The valence and conduction bands of dicalcium plumbide (Ca2Pb) are separated by 0.46 eV. Cd0.5Ca0.5O is a semiconductor whose band gap is 2.83 eV. The band gap of Ca5Mg4(VO4)6 is about 2.59 eV. It takes 4.0 eV to lift an electron across the band gap of calcium metatantalate (CaTa2O6). What is the band gap of Ca2FeClO3? It is around 2.19 eV. What is the band gap of calcium hexaboride? It is about 1.0 eV.